Some typical values of the band gap are 4.35 eV for Si3(BiO3)4, 0 eV for Ba2Bi3, 0 eV for La4Bi3 and 1.1 eV for BiNiO3.